What is the gap of CrB? It has none, as it is a metal.

The gap of Cr5Ru3 is 0 eV, as it is metallic.

Consider La2CrO6, which has a gap of 2.39 eV.

Cr2B5 is a metal (E_g = 0 eV).